Table 4. Forbidden gap of some solids
Material	Eg (eV)
Eu2MnGe2S6O	2.34
GdMnO3	1.2
MnZn(GeN2)2	2.6
MnCN2	3.4